The band gap of Li2ZnGeS4 is 4.07 eV.

The valence and conduction bands of ZnSc2S4 are separated by 2.1 eV.

How wide is the band gap in Cd0.9Zn0.1Te? It's 1.57 eV.

Zn2BHO4 exhibits a band gap of about 5.33 eV.

Cd0.9716Zn0.0284Te is a semiconductor with a band gap of 1.53 eV.

The band gap in Cu1.96Zn0.99Ge0.28Si0.74Se4 amounts to 1.86 eV.